- Cu3WO6 (Pa-3): unit cell (experimental) a = 9.797 Å, 11.75 Å³ per atom
- InCuSeS (I-42d): unit cell (experimental) a = 5.646 Å, c = 11.363 Å
- Tl2TeMo2P2O14 (Pbcn): unit cell (experimental) a = 12.503 Å, b = 8.912 Å, c = 11.3 Å, 14.99 Å³ per atom
- ErHg2 (P6/mmm): unit cell (experimental) a = 4.79 Å, c = 3.442 Å, 22.80 Å³ per atom
- CsNaTiO3 (Cmcm, powder): unit cell (experimental) b = 11.203 Å
- NbTe4 (P4/mcc): unit cell (experimental) a = 6.503 Å, c = 6.833 Å
- Ir0.6Ru0.4 (Fm-3m): unit cell (experimental) a = 3.821 Å
- CeRhSi3 (I4mm): unit cell (experimental) a = 4.237 Å
- Fe2Cu2Ge4O13 (P21/m): unit cell (experimental) 11.88 Å³ per atom
- Ce3NiGe2 (Pnma): unit cell (experimental) b = 4.311 Å
- CaTa2O6 (Pnma): unit cell (experimental) a = 11.068 Å, b = 7.505 Å, c = 5.378 Å, 12.41 Å³ per atom
- C4H12Br6O4Ta2 (P-1, 100 K): unit cell (experimental) a = 6.51 Å, b = 7.174 Å, c = 9.206 Å
- Co2Mn1.1Al0.9 (Fm-3m): unit cell (experimental) a = 5.754 Å
- Ga4Bi2O9 (Pbam): unit cell (experimental) a = 7.934 Å, b = 8.301 Å, c = 5.903 Å, 12.96 Å³ per atom
- Cl2 (Cmce, powder, 22 K): unit cell (experimental) a = 6.145 Å, b = 4.395 Å, c = 8.154 Å
- Cr2O3 (R-3c): unit cell (experimental) a = 4.961 Å, c = 13.599 Å, 9.66 Å³ per atom
- Nb3Rh0.98Au0.02 (Pm-3n): unit cell (experimental) a = 5.133 Å
- Mn0.95Li0.05Te (P63/mmc, 4 K): unit cell (experimental) a = 4.108 Å, c = 6.657 Å
- Ba3TaFe3Ge2O14 (P321, powder, langasite, 300 K): unit cell (experimental) a = 8.617 Å, c = 5.262 Å
- C16H8Br4FeI4S4Se8 (Ibam, 293 K): unit cell (experimental) a = 7.324 Å, b = 36.602 Å, c = 13.58 Å
- CaTiSiO5 (P21/c): unit cell (experimental) 11.52 Å³ per atom
- Pr2Si2.5Al0.5O3.5N3.5 (P-421m): unit cell (experimental) a = 7.783 Å, c = 5.086 Å
- Mg0.6Ni0.4Fe2O4 (Fd-3m, 300 K): unit cell (experimental) a = 8.346 Å
- FeC3SO3 (P-1, 180 K): unit cell (experimental) 17.12 Å³ per atom